Laboratory data

formula, source, Néel temperature [K]
"C3Cr2Tb2 (C2/m, of the Tb moments, by neutron diffraction, on a powder, for Tb)", measured, 49
Ba2YFe3O8 (P4/mmm), measured, 660
"GdCo2Si2 (I4/mmm, of the Gd moments, for Gd)", measured, 45
"Cs2Cu3SnF12 (P21/c, by magnetic susceptibility, on a single crystal)", measured, 20.2